Bandgap
- Lu₂NiMnO₆: 1.56 eV
- manganese(II) selenide (MnSe): 2.5 eV
- manganese monoarsenide: 0 eV
- lutetium manganite (LuMnO₃): 1.1 eV
- zinc manganese oxide (ZnMn₂O₄): 1.7 eV
- Yb(MnSb)₂: 0.4 eV